Table 3. Bandgap of some solids
Material	E_g (eV)
CuAlBr3Cl	4.39
BaAl2O4	5.8
Al0.66In1.34Se3	2.2
NiAl2O4	3.34
AgAlSe2	2.55
Al2O3 (sapphire)	9.0